For chromium germanium carbide (Cr2GeC), the gap is zero. LaIrGe3 is a metallic conductor, and has no gap. What is the gap of Na2Ga2GeS6? It is around 3.29 eV. How wide is the gap in germanium disulphide (GeS2)? It's approximately 3.4 eV. Na2In2GeSe6 is a semiconductor with a gap of about 2.47 eV. What is the gap of GeS0.46Se0.54? It is around 1.36 eV.